YRh3B
Band gap: 0 eV

YBi
Band gap: 0 eV

YFe2SiC
Band gap: 0 eV

Y2C3
Band gap: 0 eV